Al0.9In1.1Se3's band gap is 2.3 eV. Sr2InO3CuS exhibits a band gap of 2.29 eV. How wide is the band gap in TlInGe2Se6? It's around 2.38 eV. The conduction band of CuGa0.75In0.25Se2 lies 1.46 eV above its valence band. The conduction band of CuIn0.88Ga0.12Se2 lies 1.02 eV above its valence band. CuIn5Te8 has a band gap of around 0.94 eV.